InBO3 (R-3c, in the basal plane) by measurement -> refractive index 1.8488
CdSe (P63mc, at 800 nm, in the basal plane, 295 K) by measurement -> refractive index 2.6448
ZnO (P63mc, film, 97 nm, at 632 nm, wurtzite) by measurement -> refractive index 1.98
Na2BH4ClO4 (P4/nmm, at 589 nm, along c) by measurement -> refractive index 1.503